Table 2. Band gap of some solids
Material	Eg (eV)
Mn2V2O7	1.75
Co2MnGe	0